formula & method & value [cm-1/GPa] \\
\hline
YVO4 (I41/amd): Pressure coefficient dω/dP of the highest Raman mode of zircon-type YVO4, the A1g symmetric V-O stretch at 891.1 cm-1, under hydrostatic pressure (positive: stiffens on compression) & experiment & 5.99 \\
CdAl2S4 (I-4, 295 K): Linear pressure coefficient dω/dP at zero pressure (quadratic fit) of the A Raman mode at 373 cm-1; positive means it stiffens under hydrostatic compression & experiment & 2.9 \\
MgCO3 (R-3c, calcite structure, 300 K): lattice mode at 216 cm-1 & experiment & 2.6 \\
HfS2 (P-3m1, 295 K): Linear pressure coefficient of the Eg Raman mode (260.2 cm-1 at zero pressure) of bulk 1T-HfS2, hydrostatic pressure up to 10 GPa at room temperature (positive = stiffens) & experiment & 2.33 \\
Cd(GaS2)2 (I-4): Slope dω/dP of the B(TO) Raman mode at 324 cm-1 under hydrostatic pressure (positive: frequency rises on compression) & experiment & 2.8 \\
Sb2S3 (Pnma, powder, 295 K): Linear coefficient of the 186 cm-1 Raman mode's frequency (tentatively B1g) under hydrostatic pressure (not uniaxial stress), extrapolated to zero pressure from high-pressure data; positive means stiffening on compression & experiment & 3.38 \\
GdMnO3 (Pnma, powder, orthorhombic perovskite, 300 K): B2g mode at 473 cm-1, 0-20 GPa & experiment & 2.4 \\
Sb (R-3m, 300 K): Linear (zero-pressure) coefficient dω/dP of the Eg Raman mode (110 cm-1) under hydrostatic pressure, from a quadratic fit up to about 8 GPa (uncertainty 0.6); negative means softening & experiment & -2.4 \\
CuBr (F-43m, 10 K): Linear pressure coefficient of the zone-centre TO Raman peak frequency of zinc-blende CuBr at 10 K, from a quadratic fit over 0-4 GPa (positive: the frequency rises under compression; ±0.3) & experiment & 8 \\
ZnCr2Se4 (Fd-3m, 295 K): pressure coefficient of the second-highest infrared-active TO phonon & experiment & 3.28 \\
NaAlSi3O8 (P-1, triclinic feldspar, 300 K): v24, four-membered ring mode, linear slope & experiment & 1.7 \\
C (P63/mmc, graphite): 2D peak shift per hydrostatic pressure & experiment & 12.3 \\
Ni(HO)2 (P-3m1): Linear pressure slope dω/dP of the infrared-active A2u antisymmetric O-H stretching mode of β-Ni(OH)2, up to 25 GPa; negative means the mode softens under compression & experiment & -0.7 \\
SmCrO3 (Pnma, powder, orthorhombic perovskite, 300 K): Ag(4) octahedral rotation mode & experiment & 1.45 \\
GeO2 (P3221, powder): Pressure slope of the frequency of the 857 cm-1 E(TO) Raman mode of quartz-type GeO2 (negative = softens under compression) & experiment & -0.7 \\
HoMnO3 (P63cm, powder, hexagonal, 298 K): E1 IR mode near 313 cm-1 & experiment & 3.2 \\
ZnO (P63mc, wurtzite, 300 K): E1(TO), linear coefficient up to 5.5 GPa & experiment & 5.03 \\
AlN (P63mc, wurtzite, 300 K): A1 LO-TO splitting, uniaxial compression along c & experiment & 0.91 \\
MgTiO3 (R-3, powder, 295 K): Pressure slope of the Eg Raman mode at 641 cm-1 (Ti-O stretch), linear fit from 0 to 31 GPa; positive means the frequency rises on compression & experiment & 4.345 \\
CoF2 (P42/mnm): Pressure coefficient of the Eg Raman mode (244.4 cm-1 at zero pressure) of rutile CoF2 under hydrostatic pressure, not biaxial strain, at room temperature up to 3.6 GPa; positive means the mode stiffens on compression & experiment & 5 \\
C10H8 (P21/c, 295 K): Pressure coefficient dν/dP of the intramolecular Raman mode at 952.5 cm-1 (ambient); positive = stiffens under hydrostatic pressure & experiment & 2.7 \\
C (Fd-3m, 300 K): Linear pressure coefficient a1 of diamond's zone-centre optical (F2g Raman) phonon in omega = omega0 + a1 P + a2 P^2, fitted under hydrostatic pressure up to 140 GPa with a2 = -0.00365 cm-1/GPa^2 (positive a1: frequency rises on compression) & experiment & 2.83 \\
CaCu3Ti4O12 (Im-3, ceramic, cubic complex perovskite): Fg(2) at 453 cm-1, linear fit 0-5.32 GPa & experiment & 2.06 \\
C4H10N2O4 (P212121): Rise in wavenumber per GPa of hydrostatic pressure of the 150 cm-1 Raman lattice mode of L-asparagine monohydrate (linear fit below 2.1 GPa, a range that spans transitions reported at about 0.1, 0.6 and 1.3 GPa; positive = stiffening) & experiment & 8.6 \\